Table 6. Bandgap of some solids
Material	Eg (eV)
CuAlBrCl3	4.39
VAl3	0
Al2S3	4.1
Ca3AlSb3	0.65
URuAl	0
MoAl2	0